Measured properties

According to lab measurements, Mg3V1.94Nb0.06O8 (Cmce, 298 K) has a unit cell of a = 6.064 Å, b = 11.451 Å, c = 8.32 Å.